Measurements on TlCo2S2 (I4/mmm) yield a unit cell of a = 3.741 Å.
By experiment, one obtains for Ti0.824Zr0.208Al0.968 (P4/mmm) a unit cell of c = 4.108 Å.
By experiment, one obtains for Nb3Rh0.05Au0.95 (Pm-3n) a unit cell of a = 5.2 Å.
By experiment, one obtains for EuMoO4 (I41/a, 296 K) a unit cell of a = 5.391 Å, c = 12.006 Å.
By experiment, one obtains for SbH16C5N2Cl5O (P21/c, 273 K) a unit cell of 12.13 Å³ per atom.
Measurements on SrUO4 (Pbcm) yield a unit cell of a = 5.49 Å, b = 7.98 Å, c = 8.13 Å.
Measurements on Sr2DyRuO6 (P21/c, powder) yield a unit cell of a = 5.778 Å, b = 5.797 Å.
By experiment, one obtains for VRh (P4/mmm) a unit cell of a = 2.749 Å, c = 3.595 Å, 13.58 Å³ per atom.
By experiment, one obtains for HfN0.80 (Fm-3m, film) a unit cell of a = 4.543 Å.
Measurements on C3H8N10O (P21/c, 273.15 K) yield a unit cell of a = 6.45 Å, b = 12.008 Å, c = 12.141 Å.
By experiment, one obtains for Cs4In2S5 (P-1, 123 K) a unit cell of a = 9.687 Å, b = 11.155 Å, c = 7.788 Å.
Measurements on C2H3 (P-1, 262 K) yield a unit cell of 8.37 Å³ per atom.
By experiment, one obtains for ZnCr2O4 (Fd-3m, powder, cubic spinel, 300 K) a unit cell of a = 8.328 Å.
By experiment, one obtains for KAuBr4 (P21/c, 293 K) a unit cell of 31.79 Å³ per atom.
By experiment, one obtains for CeCdNi4 (F-43m) a unit cell of a = 7.069 Å, 14.72 Å³ per atom.
Measurements on CuBi(WO4)2 (P1) yield a unit cell of a = 6.074 Å, b = 6.083 Å, c = 5.006 Å.
Measurements on Ca2Ni3Ge2 (Pmma) yield a unit cell of a = 9.097 Å, b = 4.014 Å, c = 7.019 Å.
By experiment, one obtains for CsSb2F7 (C2/c) a unit cell of 18.57 Å³ per atom.
Measurements on VPt2 (Immm, powder) yield a unit cell of a = 2.724 Å.
By experiment, one obtains for As2Ru (Pnnm) a unit cell of a = 5.428 Å, b = 6.183 Å, c = 2.969 Å, 16.61 Å³ per atom.
Measurements on BaCu2SnSe4 (Ama2, 296 K) yield a unit cell of c = 6.728 Å.